formula & method & direction of the moments \\
\hline
BiMn2O5 (Pbam, by magnetic susceptibility, on a single crystal) & experiment & nearly along the 7.5 Å axis \\
FeGe2 (I4/mcm) & experiment & in the basal plane \\
ZnV2O4 (Fd-3m, the short axis of a slight tetragonal distortion, at 1.8 K, by neutron diffraction, on a powder) & experiment & along [001] \\
DyCo2Si2 (I4/mmm, of the Dy moments, for Dy) & experiment & along c \\
YbRu2Ge2 (I4/mmm, of the Yb moments, in a wave that runs along a, at 1.9 K, by neutron diffraction, on a polycrystal, for Yb) & experiment & along b \\
U2Pd2In (P4/mbm, at 10 K, by neutron diffraction) & experiment & in the basal plane, along [110] and [1-10] \\
Ba2Cu3(ClO2)2 (I4/mmm, at 5 K, by neutron diffraction, on a powder) & experiment & along [110] \\
NaFeAs (P4/nmm, at a low temperature, by neutron diffraction, on a single crystal) & experiment & in the basal plane \\
RbCo2Se2 (I4/mmm, by neutron diffraction, on a single crystal) & experiment & along a \\
EuAu5 (P6/mmm, at 2 K, by magnetisation measurements, on a single crystal) & experiment & along c \\
Fe2O4Y (R-3m, by magnetisation measurements, on a single crystal) & experiment & perpendicular to the layers \\
TbZn (Pm-3m, at a low temperature) & experiment & along [110] \\
BaMn2Bi2 (I4/mmm, at 4 K, by neutron diffraction, on a single crystal) & experiment & along c \\
UPt3 (P63/mmc, by neutron diffraction) & experiment & along a*, in the basal plane \\
Dy2CoGa8 (P4/mmm, of the Dy moments, by magnetisation, on a single crystal, for Dy) & experiment & along c \\
LaCrGe3 (P63/mmc, at 5 K, by neutron diffraction, on a powder) & experiment & along c \\
CaMnBi2 (P4/nmm, by neutron diffraction, on a powder) & experiment & along c \\
CaMn2As2 (P-3m1, down to 1.8 K, by magnetic susceptibility, on a single crystal) & experiment & in the basal plane \\
Sr2Cu(ClO)2 (I4/mmm, down to 10 K) & experiment & along [110] \\
ErAgGe (P-62m, by neutron diffraction, on a polycrystal) & experiment & in the basal plane \\
TbZn2 (Imma, at 4.2 K, by neutron diffraction) & experiment & along the 7.1 Å axis \\
SmFeO3 (Pnma, of the Fe moments, at 300 K, by neutron diffraction, on a single crystal, for Fe) & experiment & along the 7.7 Å axis \\
HoCo2Ge2 (I4/mmm, of the Ho moments, by neutron scattering, on a polycrystal, for Ho) & experiment & along c \\
PrFe2Ge2 (I4/mmm, of the Pr moments, at a low temperature, by magnetisation measurements, on a single crystal, for Pr) & experiment & along c \\
MnS (F-43m, by neutron diffraction) & experiment & perpendicular to the magnetic order's unique cube axis \\
Al2Ho (Fd-3m, at 4 K, by SQUID magnetometry, on a single crystal) & experiment & along [110] \\
Co3BO5 (Pbam, at a low temperature, by neutron diffraction) & experiment & along the 12.1 Å axis \\
Sr3Fe2O5Br2 (I4/mmm, at 2 K, by neutron diffraction, on a powder) & experiment & in the basal plane \\
InNi2U2 (P4/mbm, of the U moments, for U) & experiment & in the basal plane \\
YbNi5 (P6/mmm, of the Yb moments, by Mössbauer spectroscopy, for Yb) & experiment & along c \\
CeAlPd (P-62m, by neutron diffraction) & experiment & along the 4.2 Å axis \\
AuDySn (P63mc, at 1.6 K, by neutron diffraction) & experiment & in the basal plane \\